UMn₂Ge₂ is metallic, so its band gap is 0 eV. Li₂HgGeSe₄ possesses a band gap of about 2.27 eV. The band gap of AgAlGeSe₄ (2.02 eV) is narrower than that of Na₂Ga₂GeS₆ (3.29 eV). For Cu0.665Ga0.635Ge0.36S2, $E_g$ = 2.28 eV. Cu₂ZnGeSe₄ has a 1.63 eV band gap. The band gap in Li0.1Zn0.9Ge1.1Ga0.9N3 amounts to 3.1 eV. CoGe₂ is metallic, so its band gap is 0 eV. LaNi₂Ge₂ is a metal ($E_g$ = 0 eV). Cu2CdGeS0.8Se3.2 is known to have a band gap of around 1.45 eV.